Band gap
- Tl3Bi3(PS4)4: 1.88 eV
- Ba3S(GeOS3): 3.63 eV
- HgS: 2.0 eV
- Nd2S3: 2.65 eV
- CsHfCuS3: 1.7 eV
- Ba3Sc2Cu2S2O5: 3.27 eV